Reported measurements

compound, source, unit cell
Zn0.5Fe0.5Cu2GeSe4 (I-42m), measured, "a = 5.59 Å, c = 11.1 Å"
Cu0.75Co2.25O4 (Fd-3m), measured, a = 8.11 Å
"Zn0.9944Cd0.0056S (F-43m, 298 K)", measured, a = 5.41 Å
"C3H8N8O (P21/c, 273.15 K)", measured, "a = 4.85 Å, b = 9.69 Å, c = 16.6 Å"
"C4H8Cl3MoO2 (P-1, 100 K)", measured, 12.1 Å³ per atom
EuSbAu (P63/mmc), measured, "a = 4.67 Å, c = 8.49 Å, 26.7 Å³ per atom"
Li2TiMn3O8 (Fd-3m), measured, a = 8.28 Å
"PbO (Pbcm, powder, orthorhombic beta, Pbcm setting, 295 K)", measured, "a = 5.89 Å, b = 5.49 Å, c = 4.75 Å"
"C9H24I4N2Pb (Cc, 293 K)", measured, 12.9 Å³ per atom
"C2HCl5 (P21/c, 230 K)", measured, b = 11.58 Å
"La2Mn3Cu9As7 (P-6, 173 K)", measured, "a = 9.94 Å, c = 4.02 Å, 16.4 Å³ per atom"
"Mn3SbN (P4/mmm, 295 K)", measured, "a = 4.18 Å, c = 4.28 Å"
"Sr2F2Fe2OS2 (I4/mmm, 293 K)", measured, "a = 4.04 Å, c = 18 Å"
Na4Mn2O5 (Fddd), measured, "a = 5.72 Å, b = 9.43 Å, c = 19.67 Å, 12.1 Å³ per atom"
KScS2 (R-3m), measured, a = 3.81 Å
"C8H6ClN3O2S4 (P-1, 293 K)", measured, 13.9 Å³ per atom
"ZnO (P63mc, nanostructure)", measured, "a = 3.25 Å, c = 5.24 Å"
"KAg5S3 (P-62c, 183 K)", measured, "a = 13.2 Å, c = 7.94 Å, 22.2 Å³ per atom"
Cu9Se4Cl6O14 (P21/c), measured, 15.9 Å³ per atom
"Sr2PdO3 (Immm, 296 K)", measured, "a = 3.53 Å, b = 3.98 Å, c = 12.84 Å"
LiP (P21/c), measured, "a = 5.58 Å, b = 4.94 Å, c = 10.26 Å"
"Sm0.83Y0.17S (Fm-3m, rock salt (NaCl type), black phase, 300 K)", measured, a = 5.92 Å
"CoMoH8C2N2O4 (P21/c, 293 K)", measured, 9.6 Å³ per atom
SmSi2Ag2 (I4/mmm), measured, "a = 4.17 Å, c = 10.69 Å, 18.6 Å³ per atom"
"LuBiPt (F-43m, powder, 295 K)", measured, a = 6.59 Å
"BiSBr (Pnma, film)", measured, "a = 8.1 Å, b = 4.04 Å, c = 9.77 Å"
"Eu3Cu8Sn4 (P63mc, 293 K)", measured, c = 7.8 Å
YMgAg0.78Au1.22 (Fm-3m), measured, a = 6.9 Å
"C4H5O2NF2 (P21/c, 293 K)", measured, 9.5 Å³ per atom
"Cd0.8Zn0.2Se (P63mc, hexagonal wurtzite)", measured, "a = 4.25 Å, c = 6.93 Å"
"K4Li2TiGe4O13 (P4nc, 293 K)", measured, "a = 11.6 Å, c = 5.18 Å, 14.5 Å³ per atom"
AsS (P21/c), measured, 25.1 Å³ per atom